compound & method & unit cell \\
\hline
MnVAgO4 (Pnma) & experiment & a = 9.539 Å, b = 6.813 Å, c = 5.332 Å \\
LiSr3Fe(CN)3 (P63/m, 300 K) & experiment & a = 8.441 Å, c = 5.433 Å \\
YbBr2 (Pbca, powder) & experiment & a = 7.087 Å \\
BaCO3 (Pnma) & experiment & a = 6.428 Å, b = 5.313 Å, c = 8.896 Å, 15.19 Å³ per atom \\
FeWN2 (P63/mmc, powder) & experiment & a = 2.872 Å, c = 10.973 Å \\
U2V2O11 (P21/c) & experiment & 15.70 Å³ per atom \\
Al1.977Fe0.028Si0.995O5 (Pnma, 300 K) & experiment & c = 7.49 Å \\
HoNi4B (P6/mmm, 300 K) & experiment & a = 4.97 Å, c = 6.942 Å, 12.37 Å³ per atom \\
SrTe (Fm-3m, powder) & experiment & a = 6.659 Å \\
ErFe2B2 (I4/mmm) & experiment & a = 3.515 Å, c = 9.387 Å \\
C26H12Br4GaS14 (P21/m, 298 K) & experiment & 16.26 Å³ per atom \\
CoH18C6N2Cl4 (P-1, 183 K) & experiment & 11.26 Å³ per atom \\
BaPrMn2O6 (P4/mmm, powder, 295 K) & experiment & a = 3.904 Å, c = 7.754 Å \\
Ce2Fe4Sb5 (I4/mmm, 298 K) & experiment & a = 4.309 Å, c = 26.001 Å \\
K2MnCl6 (Fm-3m, powder) & experiment & a = 9.645 Å \\
In2.67S3.8Se0.2 (Fd-3m) & experiment & a = 10.795 Å \\
C14H10Br4FeO2S7 (P-1, 298.1 K) & experiment & a = 7.614 Å, b = 9.439 Å, c = 17.891 Å \\
LaSc3B4O12 (C2/c) & experiment & 11.04 Å³ per atom \\
HoNi4B (P6/mmm, powder, 295 K) & experiment & a = 4.967 Å, c = 6.937 Å \\
GdV6Sn6 (P6/mmm, MgFe6Ge6-type hexagonal, 300 K) & experiment & a = 5.535 Å, c = 9.18 Å \\
MgF2 (P42/mnm) & experiment & a = 4.623 Å, c = 3.052 Å, 10.87 Å³ per atom \\
Lu (P63/mmc) & experiment & a = 3.503 Å, c = 5.551 Å, 29.50 Å³ per atom \\
Mn2FeReO6 (P21/c, powder, 300 K) & experiment & a = 5.209 Å, b = 5.369 Å \\
NbCl5 (C2/m) & experiment & 26.88 Å³ per atom \\